formula	value (experimental) [kcal/mol]
Si (Fd-3m): Enthalpy of solution of substitutional Au in Si, per mole of Au, as the Arrhenius energy of its equilibrium solubility below 1200 degC in gold-saturated crystals (positive: dissolving costs energy, and solubility rises with temperature)	40.6
Mg2GeO4 (Fd-3m): Gibbs free energy of the olivine-to-spinel transformation at 1200 °C (spinel minus olivine; negative means spinel is stable) with all Mg replaced by Ni, the Ni2GeO4 end of the Mg2GeO4-Ni2GeO4 join, estimated from measured phase equilibria; it is +1.6 kcal/mol for Ni-free Mg2GeO4, so Ni stabilises the spinel	-8.2
InP (F-43m): Mixing-enthalpy interaction parameter Omega = dH_mix/[x(1-x)] of disordered zinc-blende In(1-x)Ga(x)P at x = 0.5, per mole of cation-anion pairs, relative to InP and GaP; positive means endothermic mixing. Indirect, from a fit to measured liquidus and solidus lines (fourth of four quoted experiments)	3.25